Another example is LaMg6Ga6S16, with a gap of 3.0 eV.

Going from Ga0.4In1.6Se3 to Dy4GaSbS9, the gap rises from 2.04 eV to 2.58 eV.

TlGaSe2 is a semiconductor whose gap is 1.93 eV.